Values from experiment

formula	unit cell (experimental)
P3H18RuC6S6O6 (C2/c, 298 K)	12.72 Å³ per atom
TiSb (P63/mmc)	a = 4.103 Å, c = 6.284 Å, 22.91 Å³ per atom